The band gap is 2.4 eV for Li2BaGeSe4, 3.47 eV for Cu6Ge6O18, 2.11 eV for Cu0.735Ga0.71Ge0.285S2, 0 eV for Dy(FeGe)2, 0 eV for YGe, 3.4 eV for GeS2, 0 eV for La2NiGe3, 0 eV for Ge13Lu3Ru4, 2.53 eV for Na4MgGe2Se6 and 4.65 eV for Li2GeTeO6.